Measured properties

- Bi2Te4Pb (R-3m, polycrystal): Approximate largest share of the Te in PbBi2Te4 that can be replaced by Se while the alloy stays a single tetradymite-type phase (solubility limit along PbBi2Te4-PbBi2Se4, alloys annealed at 820 K); other phases appear at higher Se content: value (measured) 75 mol% PbBi2Se4